Ca₅(PO₄)₂(SiO₄) has a wider band gap (5.16 eV) than SiHO0.14 (2.47 eV).